Mn2O3
Bandgap: 0.45 eV

Lu2NiMnO6
Bandgap: 1.56 eV